Table 2. Band gap of some solids
Material	$E_g$ (eV)
LaRu4P12	0
LaFS0.81Se0.19	2.53
La3Pd4Si4	0
LaRu2Si2	0